Lithium gallium nitride has a wider band gap (4.15 eV) than copper nitride (Cu₃N) (1.75 eV).

What is the band gap of CuH₃C₄IN? It is 2.28 eV.

The accepted value for the band gap of titanium(IV) nitride is 0.93 eV.

The band gap in zinc nitride fluoride (Zn₂NF) amounts to 2.8 eV.

Another example is thorium(IV) nitride (Th₃N₄), with a band gap of around 1.7 eV.

Molybdenum mononitride (MoN) is a metal ($E_g$ = 0 eV).

The accepted value for the band gap of magnesium molybdate is 4.97 eV.

How wide is the band gap in silver orthomolybdate? It's approximately 3.38 eV.

Mo₄Ru₂Se₈ has a 1.3 eV band gap.